For Li2SrSiS4, the band gap is 3.94 eV.

It takes around 2.2 eV to lift an electron across the band gap of Li2CdSnSe4.

Lithium fluoride is an insulator whose band gap is around 13.7 eV.

The band gap of lithium manganate (LiMn2O4) (1.2 eV) is narrower than that of lithium magnesium nitride (LiMgN) (3.3 eV).

The conduction band of Li2EuGeS4 lies around 2.54 eV above its valence band.